TiIrSb has a band gap of 2.4 eV.

CeIrAl₄Si₂ is a metal ($E_g$ = 0 eV).